Reported measurements

compound	bulk modulus (measured) [GPa]
BaWO4 (I41/a, powder, scheelite, 300 K)	52
ZnSiP2 (I-42d, powder)	97.5
ZnSe (F-43m, polycrystal)	64.9
Nb0.56Mo0.44 (Im-3m, 298 K)	206.6
Ga2SeTe2 (F-43m, powder, defect zincblende, periodic 2D vacancy structures, 300 K)	45
CrB4 (Pnnm)	232
Ti(CoO2)2 (Fd-3m)	162
CsN3 (I4/mcm, powder, 295 K)	18
VO2 (C2/m, nanostructure)	129.1
SrSiO3 (Pm-3m)	211
Mg0.92Fe0.08O (Fm-3m, rock salt, high-spin, 300 K)	152.5
CdGa2Se4 (I-4)	41.5
Ge (Fd-3m, diamond cubic)	75.8
CO (P63/mmc, 67.6 K)	1.338
MgTiO3 (R-3)	161
Mg2Si (Fm-3m)	55
CsEuFe4As4 (P4/mmm, powder, tetragonal 1144 type, 300 K)	46.3
Cu (Fm-3m, fcc, 300 K)	136.2
IrTe2 (Pa-3, powder)	126
AlFe (Pm-3m)	152
CeGa2 (P6/mmm, powder)	72
SrAl2Si2O8 (C2/c, monoclinic feldspar)	84
NiSi (P213, powder)	161
NH4As4O6I (P6/mmm)	25
LaCO3F (P-62c, hexagonal bastnäsite, 300 K)	105
FeHO2 (Pmn21)	135
USb (Fm-3m, powder)	72.7
CuGe2P3 (F-43m)	86.7
HfIr3 (Pm-3m)	297.9
Bi3TeI (R3m, powder, trigonal layered, 300 K)	29.5
LaH2 (Fm-3m, at room temperature, by high-pressure x-ray diffraction)	66.7
NaNiH3 (Pm-3m, powder, 295 K)	69.9